Reported measurements

compound, source, value [nOhm m/at.%]
"Al (Fm-3m, fcc solid solution, 300 K): resistivity increase per at.% Cu in solid solution", experimental, 7.6